Take the bandgap of RhAs2 to be approximately 1.15 eV. BAs is a semiconductor. Its bandgap is 1.82 eV. CoAs has a bandgap of 0 eV. It is a metal. Cs3BAs2 possesses a bandgap of about 1.8 eV. For Li0.2Na0.8AsSe2, E_g = 1.57 eV. The accepted value for the bandgap of Tl3AsSe3 is 1.3 eV.